Ba3S(GeOS3)
Gap: 3.63 eV

LuFe2O4
Gap: 0.5 eV